GaLa3 is a metal (Eg = 0 eV). LaNi12B6 is a metal, with no band gap. It takes about 3.3 eV to lift an electron across the band gap of lanthanum iodide (LaI3). The band gap is 6.0 eV in lanthanum sesquioxide (La2O3), against 3.21 eV in lanthanum orthochromite (LaCrO3). Lanthanum monotelluride is a metallic conductor, and has no band gap. For Ir3La, the band gap is zero. The conduction band of lanthanum(III) phosphate lies approximately 8.7 eV above its valence band. What is the band gap of LaPd2Sb2? It has none, as it is a metal. Lanthanum gallate (LaGaO3) is known to have a band gap of about 4.4 eV.